With a band gap of approximately 4.7 eV, lithium metatantalate is a wide-gap material.

For TaV2, the band gap is zero.

CrTa3S6 is a metal (E_g = 0 eV).

Terbium tantalate (TbTaO4) has a band gap of 4.0 eV.

The accepted value for the band gap of Nb0.78Ta0.22CuO3 is approximately 1.97 eV.

Pentatantalum trisilicide (Ta5Si3) is a metallic conductor, and has no band gap.